Experimental results

[measured] BiIrS (P213): unit cell = a = 6.143 Å
[measured] MnTe2 (Pa-3): unit cell = a = 6.951 Å
[measured] LaAlO3 (Pm-3m): unit cell = a = 3.78 Å, 10.80 Å³ per atom
[measured] BaAlSiH (P3m1, powder): unit cell = a = 4.309 Å
[measured] Fe3O4 (Pbcm, 293 K): unit cell = a = 2.82 Å, b = 9.438 Å, c = 9.382 Å, 8.92 Å³ per atom
[measured] VTe2 (P-3m1, film, 15.7 nm): unit cell = a = 3.66 Å
[measured] Al7FeCu2 (P4/mnc): unit cell = a = 6.336 Å, c = 14.87 Å, 14.92 Å³ per atom
[measured] LiCoGaF6 (P42/mnm): unit cell = c = 9.118 Å
[measured] Ba2ScReO6 (Fm-3m): unit cell = a = 8.163 Å
[measured] BaY2CuO5 (Pnma): unit cell = a = 12.176 Å, b = 5.659 Å, c = 7.133 Å, 13.65 Å³ per atom
[measured] C10H8BrNO3 (P21, 100 K): unit cell = 10.64 Å³ per atom
[measured] La3Ga4Cl (I4/mcm, 293 K): unit cell = a = 8.195 Å, c = 11.363 Å, 23.85 Å³ per atom
[measured] Co2.3Zn0.7O4 (Fd-3m): unit cell = a = 8.086 Å
[measured] AlCrCo2 (Fm-3m): unit cell = a = 5.727 Å
[measured] SbTeSe2F6 (P212121): unit cell = a = 8.748 Å, b = 12.117 Å, c = 15.772 Å, 20.90 Å³ per atom
[measured] C4H5NO2 (P-1, 100 K): unit cell = 8.93 Å³ per atom